ThSeO is characterized by a band gap of about 1.65 eV. It takes 2.66 eV to lift an electron across the band gap of Zn0.97Cd0.03Se. Sn4Se3S possesses a band gap of 0.94 eV. Tb4O4Se3 is a semiconductor. Its band gap is approximately 1.38 eV. In0.8Ga1.2HgSe4 has a wider band gap (1.89 eV) than CdSe (1.74 eV).